Table 5. Band gap of some solids
Material	Eg (eV)
AuIn	0
NaInS0.5Se1.5	2.48
hexaindium heptasulfide	0.64
indium arsenide	0.36
strontium indate (SrIn2O4)	3.6
CuGa0.95In0.05S2	2.41